Reported measurements

According to lab measurements, C10H8Cl4CuN2 (P-1, 150 K) has a unit cell of 13.2 Å³ per atom.

According to lab measurements, C12Br10O (P-1, 100 K) has a unit cell of 20.4 Å³ per atom.

According to lab measurements, MnH4Cl2O2 (C2/m) has a unit cell of 13.2 Å³ per atom.

According to lab measurements, SmInAu (P-62m) has a unit cell of a = 7.72 Å, c = 4.04 Å, 23.2 Å³ per atom.

According to lab measurements, Ba3NbFe3Si2O14 (P321, langasite (Ca3Ga2Ge4O14 type)) has a unit cell of c = 5.24 Å.

According to lab measurements, SeCuO3 (P21/c, powder, monoclinic Cu(SeO3)-III, P21/n setting) has a unit cell of a = 7.71 Å, b = 8.24 Å, c = 8.5 Å.

In the laboratory, BaLiF3 (Pm-3m, powder, cubic inverse perovskite) shows a unit cell of a = 3.99 Å.

In the laboratory, InAs0.5P0.5 (F-43m, 300 K) shows a unit cell of a = 5.97 Å.

According to lab measurements, K2PuCl5 (Pnma) has a unit cell of a = 12.67 Å, b = 8.73 Å, c = 7.97 Å, 27.5 Å³ per atom.

In the laboratory, CaMg2 (P63/mmc) shows a unit cell of a = 6.25 Å, c = 10.14 Å, 28.6 Å³ per atom.

In the laboratory, ScTlTe2 (R-3m, powder) shows a unit cell of a = 4.21 Å, c = 24.1 Å.

According to lab measurements, PtSb1.4Sn0.6 (Pnnm, marcasite (FeAs2-type), Pnnm setting, 200 K) has a unit cell of a = 5.33 Å, b = 6.58 Å, c = 3.93 Å.